GaPt
Forbidden gap: 0 eV

Ba₂Pt₉B₆
Forbidden gap: 0 eV

NbPtGe
Forbidden gap: 0 eV

Ta₃Pt
Forbidden gap: 0 eV